## Y3Pt4Ge6 (Pnma, polycrystal)
Lab-measured results
unit cell: a = 25.922 Å, b = 4.288 Å, c = 8.692 Å

## CuH5C3NClO (C2/c, 100 K)
Lab-measured results
unit cell: 11.85 Å³ per atom

## GdSF (P4/nmm, 293 K)
Lab-measured results
unit cell: a = 3.834 Å, c = 6.852 Å

## GaFeO3 (Pna21, ceramic, orthorhombic Pc2_1n, Pc2_1n setting, 300 K)
Lab-measured results
unit cell: a = 8.74 Å, b = 9.389 Å, c = 5.08 Å

## LiB5H5 (P6422, 7 K)
Lab-measured results
unit cell: a = 7.012 Å, c = 14.801 Å, 9.55 Å³ per atom

## CsSm2CuSe4 (Cmcm)
Lab-measured results
unit cell: a = 4.207 Å, b = 14.61 Å, c = 14.516 Å, 27.88 Å³ per atom

## CoCu2SnS4 (I-42m)
Lab-measured results
unit cell: a = 5.396 Å, c = 10.789 Å, 19.63 Å³ per atom

## Ni0.579Au0.421 (Fm-3m, nanostructure)
Lab-measured results
unit cell: a = 3.77 Å